Li2ZnSnSe4
Bandgap: 2.0 eV

Li3SrMnN3
Bandgap: 1.11 eV

Li0.5Zn0.5Ge1.5Ga0.5N3
Bandgap: 3.27 eV

Cu3LuS3
Bandgap: 1.5 eV